The energy gap is 0 eV for Cu3Pt, 1.79 eV for EuErCuSe3, 3.89 eV for CsCu2Br3 and 1.65 eV for CuBiS2.